Li2HgGeSe4
Gap: 2.27 eV

K4GeSe4
Gap: 2.46 eV

K0.8Fe1.6Se2
Gap: 0.5 eV

Y4Ti(SeO)4
Gap: 0.32 eV

PrMo6Se8
Gap: 0 eV

Pd17Se15
Gap: 0 eV

PbTe0.5Se0.35S0.15
Gap: 0.33 eV

nickel phosphorus triselenide
Gap: 1.2 eV

BaZnSnSe4
Gap: 1.88 eV

CsZnYSe3
Gap: 2.41 eV